Values from experiment

Cr3Ir (Pm-3n, powder, 298 K) by measurement -> unit cell a = 4.681 Å
Ba6Na2Cr2Ru2O17 (P63/mmc) by measurement -> unit cell a = 5.841 Å, c = 29.552 Å, 15.05 Å³ per atom
Cs2Ni3S4 (Fmmm) by measurement -> unit cell a = 5.934 Å
Ta2Mn3O8 (I41/a, 100 K) by measurement -> unit cell a = 11.213 Å, c = 9.772 Å, 11.81 Å³ per atom